Na2Ca2C3O9 (Amm2) was studied experimentally, and its unit cell equals a = 4.947 Å, b = 11.032 Å, c = 7.108 Å, 12.12 Å³ per atom.
BaAgF4 (I4/mcm, powder) was studied experimentally, and its unit cell equals c = 11.46 Å.
As measured, V0.65Pt0.35Se2 (P-3m1, film, 5 layers) is found to have a unit cell of c = 5.9 Å.
As measured, RbCdZrF7 (Cmcm) is found to have a unit cell of a = 6.78 Å.
Ti0.9651Al0.0349 (P63/mmc) was studied experimentally, and its unit cell equals a = 2.942 Å, c = 4.681 Å.
As measured, Zr6FeTe2 (P-62m) is found to have a unit cell of a = 7.752 Å, c = 3.626 Å.
H7C6Br2NO (P21/c, 120 K) was studied experimentally, and its unit cell equals 12.66 Å³ per atom.
As measured, Sb2H24C6N3Cl9 (Pc) is found to have a unit cell of 13.48 Å³ per atom.
As measured, Sc3FeC4 (Immm, 293 K) is found to have a unit cell of a = 3.369 Å, b = 4.382 Å, c = 12.096 Å.
K2Mo3As4O20 (C2/c, 293 K) was studied experimentally, and its unit cell equals 14.80 Å³ per atom.
As measured, Cu3Sb0.96In0.04Se4 (I-42m, 98.8% dense) is found to have a unit cell of a = 5.653 Å, c = 11.253 Å.
As measured, EuAl2.994Cr0.006B4O12 (R32, 300 K) is found to have a unit cell of c = 7.274 Å.
Li4AlNi3O8 (R-3m) was studied experimentally, and its unit cell equals a = 2.86 Å, c = 14.24 Å.
Na3SbS3 (P213, powder, 295 K) was studied experimentally, and its unit cell equals a = 8.703 Å.
As measured, LiFeO2 (I41/amd, powder) is found to have a unit cell of a = 4.047 Å, c = 8.749 Å.
As measured, InGa(CuTe2)2 (I-42d) is found to have a unit cell of a = 6.119 Å, c = 12.196 Å.